U2RhIn8 has a band gap of 0 eV. It is a metal. Ba5In4Te4S7 has a band gap of 2.13 eV. Ga0.5In0.5As is a semiconductor with a band gap of 0.72 eV. $E_g$(SrIn2O4) = 3.6 eV. The band gap is 3.17 eV in Na2In2GeS6, against 1.5 eV in LiInTe2.